For Cu3NaSn2O6, the band gap is 2.2 eV.

Ba2ScSbO6 has a band gap of around 4.2 eV.